formula & method & unit cell \\
\hline
Ru0.392Rh0.608 (P63/mmc) & experiment & c = 4.315 Å \\
Rb4PbO3 (Pbca) & experiment & a = 6.812 Å, b = 11.787 Å, c = 19.799 Å, 24.84 Å³ per atom \\
DyCo3B2 (P6/mmm) & experiment & a = 5.033 Å, c = 3.015 Å, 11.02 Å³ per atom \\
Ni3FeN (Pm-3m, 20 nm) & experiment & a = 3.749 Å \\